CuCrSnSe4 has an energy gap of around 0.5 eV. Zn0.97Cd0.03Se has a 2.66 eV energy gap. GeS0.46Se0.54 is a semiconductor. Its energy gap is about 1.36 eV. The accepted value for the energy gap of BaSe3 is 1.6 eV. With an energy gap of 1.3 eV, Tl3AsSe3 is a semiconductor. CaSe is a wide-gap material whose energy gap is around 3.85 eV. Ag2SnSe3 is known to have an energy gap of about 0.81 eV. Bi2Se3 is a narrow-gap material. Its energy gap is 0.27 eV. The energy gap in CuIn5Se8 amounts to around 1.32 eV. BaZnSnSe4 has an energy gap of 1.88 eV.